compound, source, value [Sr fraction x of the Ba sites]
"BaSnO3 (Pm-3m, powder, 300 K): Highest Sr fraction x in Ba1-xSrxSnO3 (sampled in steps of 0.2) found still undistorted cubic Pm-3m at 300 K; at x = 0.4 the octahedra have tilted to give tetragonal I4/mcm", measured, 0.2